{"formula": "KNO3 (Pnma): Volume increase when aragonite-type Pnma KNO3 (phase II, cell measured at 125 °C) turns into the rhombohedral calcite-type phase I (cell measured at 134 °C), whose nitrate groups are orientationally disordered, so that it is not an ordered R32 crystal", "source": "lab-measured", "value [% of the initial volume]": 0.71}